Ta2Se is metallic, so its energy gap is 0 eV.

E_g(CuInS1.2Se0.8) = 1.16 eV.

CsHgSbSe3 is known to have an energy gap of around 1.65 eV.

For KEuPSe4, the energy gap is 1.88 eV.

Take the energy gap of GaTe0.65Se0.35 to be around 1.8 eV.

The energy gap of Nb3Se12I is 0.2 eV.